Band-gap energy
- NaTaO3: 4.0 eV
- Na2FeH4C5(N2O)3: 2.45 eV
- NbB2: 0 eV
- NbRuB: 0 eV
- Cs2Nb4O11: 3.7 eV
- NbB: 0 eV
- SrNbO2N: 1.8 eV
- NbSiAs: 0 eV
- Nb3Bi: 0 eV
- Ba0.5Sr0.5Nb2O6: 3.4 eV